BaGeOS2
Gap: 4.43 eV

NaCu5S3
Gap: 0.49 eV

Li0.6Ag0.4GaS2
Gap: 3.4 eV

hexaindium heptasulfide (In6S7)
Gap: 0.64 eV

Cs2HgSn3S8
Gap: 2.72 eV

strontium thiogallate
Gap: 4.4 eV

Pb10Ag3Sb11S28
Gap: 1.39 eV

LuMo6S8
Gap: 0 eV

plutonium monosulfide
Gap: 0.24 eV

Sm2Ti2S2O5
Gap: 2.0 eV